| Crystal | Band gap (eV) |
|---|---|
| CH4N2O | 6.18 |
| C26H16 | 1.4 |